When PbO (Pbcm, at an unstated temperature) is measured, the band gap is 2.7 eV. When Sr2NiWO6 (I4/m, powder, diffuse reflectance) is measured, the band gap is 3.2 eV. Researchers measured CuBr (F-43m) and found that its band gap is 3.1 eV. When BaBiClO2 (Cmcm, powder, UV-vis diffuse reflectance) is measured, the band gap is 3.7 eV.